Some typical values of the band gap are 1.82 eV for TiSnO3, 3.5 eV for CsLi0.2W1.8O6, 2.2 eV for NiMoO4 (C2/m), 1.93 eV for SrBi2O6, 0.42 eV for sodium iridate, 3.63 eV for Ba3S(GeOS3), 0.62 eV for trivanadium pentoxide (V3O5), 3.02 eV for Sr0.95La0.05TiO3, 2.5 eV for cobalt chromite (CoCr2O4) and 1.7 eV for Cu2PbO2.